TbMn2O5 has a wider gap (1.4 eV) than CuNb3O8 (1.3 eV). The accepted value for the gap of PbBiO2Br is approximately 2.47 eV. SbO2 is characterized by a gap of approximately 3.26 eV. RbTiPO5 is a wide-gap material. Its gap is 3.35 eV. ZrSiO4 is known to have a gap of 6.5 eV. Y4O4Se2.83 exhibits a gap of 1.28 eV. Ba2PbO4 (E_g = 1.7 eV) is a semiconductor. Another example is Bi4O7, with a gap of approximately 1.82 eV. Ca6SiGeO2 has a gap of approximately 0.84 eV.